Consider Li2ZnSnSe4, which has a band gap of 2.0 eV. The valence and conduction bands of Li0.2Na0.8AsSe2 are separated by 1.57 eV. With a band gap of 3.6 eV, Li4CdGe2S7 is a wide-gap material. Li0.062Ni0.938O ($E_g$ = 3.89 eV) is a wide-gap material.